Q: What smallest direct gap has been measured for GdN (Fm-3m, film, rocksalt, optical measurement, 300 K)?
A: 1.3 eV.